How wide is the forbidden gap in Sr₂GeSe₄? It's 2.0 eV.

$E_g$(K₂ZnSn₂Se₆) = 1.71 eV.